Reported measurements

ZnTe (F-43m): Slope of the direct band gap E0 of zinc-blende ZnTe against the fractional shrinkage of the lattice constant (-da/a0) under hydrostatic pressure at room temperature. Positive means the gap widens as the lattice shrinks, linearly within error, by 0.162 eV for each 1% decrease in lattice constant from 2.266 eV | experimental | value 16.2 eV per unit (-da/a0)